What is the band gap of HfGe? It has none, as it is a metal.

What is the band gap of Hf3SeS5? It is 1.73 eV.

BaHf0.176Zr0.824S3 has a band gap of 1.88 eV.

For HfSiS, the band gap is zero.

BaHf0.331Zr0.669S3 is a semiconductor. Its band gap is 1.88 eV.

Hf2Rh is a metallic conductor, and has no band gap.